Another example is silver aluminium sulfide, with a band gap of 3.13 eV. CuAl0.75Ga0.25O2 possesses a band gap of 3.17 eV. Gold dialuminide is a metal, with no band gap. Titanium trialuminide has a band gap of 0 eV. It is a metal. What is the band gap of Os₄Al₁₃? It has none, as it is a metal. CuAlGeSe₄ possesses a band gap of around 2.25 eV. For Ta₄AlC₃, the band gap is zero. Y₄AlSiNO₈ is characterized by a band gap of about 4.56 eV. FeGa2.634Al0.366 has a 0.4 eV band gap. Take the band gap of Al0.2Ga0.8Sb to be 0.94 eV.